Measured properties

Nb0.5Hf0.5B2 (P6/mmm, 97.4% dense) by measurement -> Young's modulus 586 GPa
InAg3 (P63/mmc, 303 K) by measurement -> Young's modulus 82.3 GPa
Zr0.89Ti1.11O4 (Pbcn, 98.2% dense) by measurement -> Young's modulus 167 GPa
SnGa6Te10 (P3221, polycrystal, 97% dense, 295 K) by measurement -> Young's modulus 36.7 GPa
Si3N4 (Fd-3m, ceramic, cubic spinel (gamma)) by measurement -> Young's modulus 583.8 GPa
Cr2O3 (R-3c) by measurement -> Young's modulus 314 GPa
UO2 (Fm-3m, 298 K) by measurement -> Young's modulus 230.5 GPa
ZrC (Fm-3m, ceramic, cubic) by measurement -> Young's modulus 406.7 GPa
Er0.667Yb0.667Lu0.667Si2O7 (C2/m) by measurement -> Young's modulus 191 GPa
Ti0.9Ag0.1 (P63/mmc) by measurement -> Young's modulus 122.7 GPa
MnTe (F-43m) by measurement -> Young's modulus 34 GPa
Zr (P6/mmm) by measurement -> Young's modulus 118.3 GPa
Sc0.66Yb1.34Si2O7 (C2/m, beta (type C), 300 K) by measurement -> Young's modulus 206 GPa
TiC0.98 (Fm-3m, 300 K) by measurement -> Young's modulus 436 GPa
ZnS (P63mc) by measurement -> Young's modulus 87.3 GPa